Gd3Ga3Al2O12 ($E_g$ = 5.96 eV) is an insulator. How wide is the band gap in CsHgGdSe3? It's 2.54 eV. Cu3GdS3's band gap is about 1.62 eV. PbGd2Te4 is a narrow-gap material with a band gap of 0.46 eV. The accepted value for the band gap of Gd4Ti(SeO)4 is 0.38 eV. For GdMo6Se8, the band gap is zero.